Band-gap energy
- BaCu3GaS4: 2.2 eV
- BaZn(TeO3)Cl2: 4.48 eV
- Ba2Ti2Fe2As4O: 0 eV
- BaSbPt: 0 eV
- Cu2BaSiSe4: 2.62 eV
- BaLa4Ti4O15: 3.85 eV
- Ba0.928Ca0.072Si2: 1.17 eV
- BaSrTa2(NO2)2: 1.95 eV
- BaBi4Ti4O15: 3.3 eV
- Ba3ScInO5Cu2S2: 2.41 eV